Values from experiment

Experiments find that Bi2Te3 (R-3m, alpha, rhombohedral tetradymite) has a bulk modulus of 32 GPa.

Experiments find that Al2.01SiO4.43F1.57H0.43 (Pnma) has a bulk modulus of 154 GPa.

Experiments find that ZrMn2 (P63/mmc, powder) has a bulk modulus of 150 GPa.

Experiment gives Cu3Au (Pm-3m) a bulk modulus of 152 GPa.

Experiment gives AgGaS2 (I-42d, give or take 8, by high-pressure x-ray diffraction) a bulk modulus of 60 GPa.

Experiments find that Ru (P63/mmc, powder, hcp, 300 K) has a bulk modulus of 348 GPa.

Experiments find that AlF3 (R-3c, powder, 295 K) has a bulk modulus of 53 GPa.

Experiment gives TeO2 (P41212, 303 K) a bulk modulus of 45 GPa.